Q: What bulk modulus has been measured for SiC (F-43m, powder, zinc-blende (B3, 3C), 300 K)?
A: 221 GPa.

Task: give the experimental result for NaN3 (C2/m).
Answer: bulk modulus 17.56 GPa

Task: give the experimental result for LaOs4P12 (Im-3, powder).
Answer: bulk modulus 190 GPa

Task: give the experimental result for Pu0.9764Ga0.0236 (Fm-3m, 14.63 K).
Answer: bulk modulus 37.77 GPa

Q: What bulk modulus has been measured for YbSe (Fm-3m, powder)?
A: 61 GPa.

Q: What bulk modulus has been measured for B13N2 (R-3m, powder, related to alpha-rhombohedral boron, 300 K)?
A: 205 GPa.

Q: What bulk modulus has been measured for MgCO3 (R-3c, calcite-type rhombohedral)?
A: 113.8 GPa.

Task: give the experimental result for Mg2SiO4 (Fd-3m).
Answer: bulk modulus 184 GPa

Q: What bulk modulus has been measured for Al2Si2H4O9 (P1, powder)?
A: 66.39 GPa.

Q: What bulk modulus has been measured for ScAlO3 (Pnma)?
A: 218 GPa.

Q: What bulk modulus has been measured for MgAl2O4 (Fd-3m, cubic spinel)?
A: 200 GPa.

Q: What bulk modulus has been measured for Ca(FeO2)2 (Pnma)?
A: 159 GPa.